CaC₆ is a metal ($E_g$ = 0 eV).

Take the band gap of NiC₂(SN)₂ to be around 2.5 eV.

Ni(CN)₂ is a semiconductor. Its band gap is approximately 2.0 eV.

What is the band gap of YbC₆? It has none, as it is a metal.